It takes 5.1 eV to lift an electron across the bandgap of CdSiO3. The bandgap of Zn5CdSe6 is 2.43 eV.